Measured properties

## Sc3.15Y0.85Al12 (Pm-3m)
Measured results
unit cell: a = 4.138 Å

## KPH3O4 (P21/c, 100 K)
Measured results
unit cell: 11.71 Å³ per atom

## Rb2CrF5 (Pnma)
Measured results
unit cell: a = 7.515 Å, b = 5.724 Å, c = 11.985 Å, 16.11 Å³ per atom

## VP2O7 (P-1, 293 K)
Measured results
unit cell: 13.61 Å³ per atom